Values from experiment

Q: What unit cell has been measured for LiOsO3 (R3c, powder, 10 K)?
A: a = 5.046 Å, c = 13.239 Å.

Q: What unit cell has been measured for CsFeCrF6 (Fd-3m)?
A: a = 10.393 Å.

Task: give the experimental result for C9H7NS2 (P21/c, 295 K).
Answer: unit cell 11.28 Å³ per atom

Task: give the experimental result for MnSnO3 (R-3).
Answer: unit cell a = 5.359 Å, c = 14.505 Å, 12.02 Å³ per atom

Task: give the experimental result for K2MgH4 (I4/mmm).
Answer: unit cell a = 4.036 Å, c = 13.592 Å, 15.82 Å³ per atom

Q: What unit cell has been measured for NiSbS (P213)?
A: a = 5.934 Å, 17.41 Å³ per atom.

Task: give the experimental result for SrPdSi3 (I4mm, powder).
Answer: unit cell c = 10.029 Å

Task: give the experimental result for Sc3.15Zr0.85Al12 (Pm-3m).
Answer: unit cell a = 4.095 Å

Q: What unit cell has been measured for Ni (Fm-3m, nanostructure)?
A: a = 3.527 Å.

Task: give the experimental result for NdP (Fm-3m).
Answer: unit cell a = 5.862 Å, 25.18 Å³ per atom

Task: give the experimental result for BaB8O13 (P4122).
Answer: unit cell a = 8.56 Å, c = 13.2 Å, 10.99 Å³ per atom

Task: give the experimental result for PuSe (Fm-3m).
Answer: unit cell a = 5.773 Å, 24.05 Å³ per atom

Q: What unit cell has been measured for Ca0.95La0.05Ti0.95Al0.05SiO5 (C2/c)?
A: b = 8.712 Å.

Q: What unit cell has been measured for LaB6 (Pm-3m, powder, cubic hexaboride, 200 K)?
A: a = 4.154 Å.

Q: What unit cell has been measured for Ni3(PbSe)2 (R-3m)?
A: a = 5.617 Å, c = 14.286 Å.

Q: What unit cell has been measured for YZnPO (R-3m)?
A: c = 30.319 Å.